Take the band gap of lutetium monosilicate to be approximately 6.6 eV.

Barium silicide (BaSi2) exhibits a band gap of approximately 1.3 eV.